| Material | E_g (eV) |
|---|---|
| Ba2FeBiS5 | 1.28 |
| Li3Bi | 0.7 |
| Bi12SnO20 | 2.86 |
| TlBiP2Se6 | 1.23 |
| CaBi4Ti4O15 | 3.36 |
| Bi4B2O9 | 3.02 |
| BiS2 | 1.1 |
| Ag0.65Bi0.45I2 | 1.5 |
| BaBiClO2 | 3.71 |
| BiOCl | 3.22 |